Reported measurements

As measured, Ga2O3 (C2/m) is found to have an elastic constant C55 of 89 GPa. ZnWO4 (P2/c) was studied experimentally, and its elastic constant C55 equals 70 GPa.